Experimental results

[experimental] NaGaO2 (Pna21, by solid-state NMR, on a powder, for Ga): field gradient asymmetry = 0.4